Values from experiment

Sc6WO12 (R-3) | measured | unit cell a = 9.33 Å, c = 8.83 Å, 11.7 Å³ per atom
Hg2CN2Cl2 (P21/c) | measured | unit cell 19.7 Å³ per atom
ZnS (F-43m, film) | measured | unit cell a = 5.41 Å
PbSO3 (P21/m) | measured | unit cell a = 4.5 Å, b = 5.33 Å, c = 6.41 Å
CoSb2O6 (P42/mnm, powder) | measured | unit cell a = 4.65 Å, c = 9.28 Å
Tl(CuS)2 (I4/mmm) | measured | unit cell a = 3.78 Å, c = 13.38 Å
K4P2PdS8 (P-1) | measured | unit cell a = 6.38 Å, b = 6.9 Å, c = 9 Å
GdInNi4 (F-43m, powder, 295 K) | measured | unit cell a = 7.09 Å